Reported measurements

Tl(CuSe)2 (I4/mmm, powder, 300 K) | experimental | unit cell a = 3.86 Å, c = 14.04 Å
GaAu2 (Cmc21) | experimental | unit cell a = 3.2 Å, b = 18.02 Å, c = 7 Å, 16.8 Å³ per atom
Dy3Co29Si4B10 (P4/nmm) | experimental | unit cell a = 11.19 Å, c = 7.86 Å, 10.7 Å³ per atom
Sn0.97Co0.03O2 (P42/mnm, nanostructure) | experimental | unit cell a = 4.74 Å, c = 3.19 Å
Fe3Mo3N (Fd-3m, powder) | experimental | unit cell a = 11.09 Å
YbSbAu (P63mc) | experimental | unit cell a = 4.64 Å, c = 7.73 Å, 24.0 Å³ per atom
C10H3F4N3O3 (P-1, 173 K) | experimental | unit cell 11.2 Å³ per atom
FeS2 (Pa-3, 295 K) | experimental | unit cell a = 5.42 Å, 13.3 Å³ per atom
Bi0.4Sb1.6S3 (Pnma) | experimental | unit cell c = 11.24 Å
Tl1.87Ba2Cu1.13O6 (I4/mmm) | experimental | unit cell a = 3.86 Å, c = 23.13 Å
ThPS (P4/nmm, 295 K) | experimental | unit cell a = 3.99 Å, c = 8.18 Å
Eu2SO6 (C2/c) | experimental | unit cell 12.4 Å³ per atom
C3H5O2N5 (P-1, 172 K) | experimental | unit cell 9.7 Å³ per atom
K2CdP2O7 (C2/c) | experimental | unit cell a = 9.74 Å, b = 5.55 Å, c = 12.77 Å
K2CuP2O7 (Pnma, powder, orthorhombic Pbnm, Pbnm setting) | experimental | unit cell a = 9.54 Å, b = 14.41 Å, c = 5.25 Å
Ti0.418Cr0.426Pt3.156 (Pm-3m) | experimental | unit cell a = 3.9 Å
Cs2ZnBi2Se5 (Pnma, 153 K) | experimental | unit cell a = 16.37 Å, b = 4.24 Å, c = 18.78 Å, 32.6 Å³ per atom
La7P12Pd17 (C2/m) | experimental | unit cell 17.5 Å³ per atom
CdTe0.7S0.3 (F-43m) | experimental | unit cell a = 6.3 Å
H3CO3 (P21/c) | experimental | unit cell 8.8 Å³ per atom
C8H2Cl5N (P21/m, 299 K) | experimental | unit cell 16.5 Å³ per atom
LiAl0.2Zn0.8 (Fd-3m) | experimental | unit cell a = 6.25 Å
Zn0.97Cr0.03O (P63mc, doped, wurtzite) | experimental | unit cell a = 3.25 Å
SrMn1.8Cr0.2BiO6 (P4mm, 295 K) | experimental | unit cell a = 3.91 Å
YbSbO4 (P21/c, powder, monoclinic, alpha-PrSbO4 type) | experimental | unit cell a = 7.51 Å, b = 5.29 Å, c = 7.4 Å
SrNd2Se4 (I-43d) | experimental | unit cell a = 8.99 Å
BaYbFeCuO5 (P4mm) | experimental | unit cell a = 3.86 Å, c = 7.64 Å
ScV0.5P0.5O4 (I41/amd) | experimental | unit cell a = 6.67 Å, c = 5.96 Å
BaTm2NiO5 (Immm) | experimental | unit cell a = 3.75 Å, b = 5.72 Å, c = 11.24 Å, 13.4 Å³ per atom
Ho4Ga12Fe (Im-3m, 298 K) | experimental | unit cell a = 8.51 Å, 18.1 Å³ per atom
CsFe2Se3 (Cmcm, 4 K) | experimental | unit cell c = 5.67 Å
LaSbTe (P4/nmm) | experimental | unit cell a = 4.44 Å